Measurements on PbWO4 (P21/c, at 589 nm, least principal value) yield a refractive index of 2.27. By experiment, one obtains for TiO2 (P42/mnm, at 2000 nm, along c) a refractive index of 2.6698. Measurements on Pb0.33Cd0.541Sr0.129F2 (Fm-3m, at 632.8 nm, 293 K) yield a refractive index of 1.6403. By experiment, one obtains for Si (Fd-3m, at 10000 nm, diamond cubic, 20 K) a refractive index of 3.375. By experiment, one obtains for CsBr (Pm-3m, at 2000 nm, 300 K) a refractive index of 1.6706. By experiment, one obtains for Ca1.03Mn0.84Mg0.115Fe0.015C2O6 (R-3, at 589 nm, along c) a refractive index of 1.535. By experiment, one obtains for MgAl2O4 (Fd-3m, at 589 nm) a refractive index of 1.714. Measurements on Mg2SiO4 (Pnma, at 589 nm, greatest principal value) yield a refractive index of 1.67. By experiment, one obtains for LiInS2 (Pna21, at 532 nm, middle principal value, 293 K) a refractive index of 2.2824. Measurements on AgGaS2 (I-42d, at 1045 nm, along c) yield a refractive index of 2.4021. By experiment, one obtains for KNaSO4 (P3m1, powder, at 589 nm, in the basal plane) a refractive index of 1.49. Measurements on SiC (P63mc, at 651 nm, along c, 300 K) yield a refractive index of 2.6892. Measurements on MgTa2O6 (P42/mnm, in the basal plane) yield a refractive index of 2.07. By experiment, one obtains for CaSrBaF6 (Fm-3m, at 633 nm) a refractive index of 1.4527. By experiment, one obtains for K2Mn2S3O12 (P213, powder, at 589 nm) a refractive index of 1.576. By experiment, one obtains for ZnSiAs2 (I-42d, at 2000 nm, along c) a refractive index of 3.2692.